| Material | $E_g$ (eV) |
|---|---|
| CrSi2 | 0.35 |
| Be3Al2Si6O18 | 8.9 |
| B6Si | 0.5 |
| PtSi | 0 |
| LaRu2Si2 | 0 |
| TiSiRu2 | 0.24 |
| Ag2ZnSiS4 | 3.28 |
| AgYSiS4 | 3.18 |
| CePd2Si2 | 0 |
| Cu2.10Zn1.02Ge0.77Si0.20Se4 | 1.41 |